Na3Cu4S4 is a metal (E_g = 0 eV).

For CuTeBr, the band gap is 1.4 eV.

E_g(CsHfCuS3) = 1.7 eV.

How wide is the band gap in CuYO2? It's around 3.5 eV.

With a band gap of 0.9 eV, Cu0.68Ag0.3InTe2 is a semiconductor.

Take the band gap of Cu3NaSn2O6 to be around 2.2 eV.